In₂O₃(ZnO)₃ has a band gap of about 2.6 eV. The accepted value for the band gap of Li₂In₂SiS₆ is approximately 3.61 eV. For ZnIn₂S₄ (hexagonal), Eg = 2.29 eV. The band gap is 3.84 eV in Sr₂TaInO₆, against 0.89 eV in In2Cu0.9AgTe4. The band gap of In(PO₃)₃ is approximately 5.6 eV.